Band gap
- LaOCuS: 3.1 eV
- InCuSnS4: 1.52 eV
- Al2Cu: 0 eV
- CuBi2O4: 1.75 eV
- calcium copper oxychloride: 2.04 eV
- NbCu3Se4: 2.14 eV
- CuIn5Se8: 1.32 eV
- Na2CuSbS3: 1.8 eV
- K3Cu3Th2S7: 2.49 eV
- Cu1.1Al0.9Se1.9: 2.61 eV